UAlRh is a metal ($E_g$ = 0 eV). MnU6 is metallic, so its band gap is 0 eV. URhGa has a band gap of 0 eV. It is a metal. The band gap of UAu2In is 0 eV, as it is metallic.